neodymium hafnium oxide
Forbidden gap: 5.0 eV

lanthanum oxide bromide
Forbidden gap: 5.35 eV

Na₂Nb₄O₁₁
Forbidden gap: 3.6 eV

divanadium trioxide (V₂O₃)
Forbidden gap: 0.6 eV